compound, source, value [at.% Al]
"Rh (Fm-3m): Greatest equilibrium solubility of Al in solid fcc Rh, in atomic percent Al, beyond which the AlRh phase forms (a solubility limit from the measured phase diagram, not an energy)", measured, 9
"FeSi2 (P4/mmm, polycrystal): Greatest equilibrium solubility of Al in tetragonal alpha-FeSi2 at 900 C, as a share of all atoms (orthorhombic beta-FeSi2 takes only 0.7 at.%)", measured, 8.5
"Zr5Si3 (P63/mcm, polycrystal): Solubility limit of Al substituting for Si in Zr5Si3 at 600 °C, as a percentage of all atoms (15 at.% is about Zr5Si1.8Al1.2)", measured, 15
"SiNi2 (Pnma, polycrystal): Solid solubility limit of Al in orthorhombic δ-Ni2Si after 300 h at 1000 °C, as a share of all atoms (±0.5 at.%). Rietveld refinement shows the Al replaces mainly Si rather than Ni, possibly with Ni vacancies, and the cell volume grows with Al content", measured, 20.9